CrSbSe3 is known to have a gap of around 0.7 eV.

CrFeAs is a metal ($E_g$ = 0 eV).

The gap of Cr2B is 0 eV, as it is metallic.

Take the gap of NdCrO3 to be 3.1 eV.